What is the band gap of LaIrGe₃? It has none, as it is a metal. The band gap of lanthanum digermanide is 0 eV, as it is metallic. La₂SnSe₅ is a semiconductor with a band gap of 1.65 eV. Another example is Na₂La₂Ti₃O₁₀, with a band gap of 3.5 eV. The band gap of LaRuSi₃ is 0 eV, as it is metallic. LaPtSi is a metallic conductor, and has no band gap. KCuLa₂S₆ (E_g = 2.4 eV) is a semiconductor. LaS1.86Se0.14 is a semiconductor. Its band gap is about 2.5 eV. Another example is La0.92Bi1.08S3, with a band gap of 0.98 eV. La₃Sn₅ has no band gap: it is a metal.